The bandgap in Pb2Nb2Se4O15 amounts to about 3.15 eV. Nb6Sn5 is a metal ($E_g$ = 0 eV). What is the bandgap of niobium disilicide? It has none, as it is a metal. The bandgap of diniobium nitride is 0 eV, as it is metallic. $E_g$(yttrium orthoniobate) = 4.4 eV. Niobia (Nb2O5) is known to have a bandgap of about 3.4 eV. The bandgap in CuNb3O8 amounts to around 1.3 eV. The bandgap of lithium triniobate (LiNb3O8) is 3.71 eV. Niobium disulphide is a metal ($E_g$ = 0 eV). Niobium nitride (NbN) is a metal ($E_g$ = 0 eV).